It takes about 0.16 eV to lift an electron across the energy gap of yttrium platinum antimonide (YPtSb).

For PrPt₃Si, the energy gap is zero.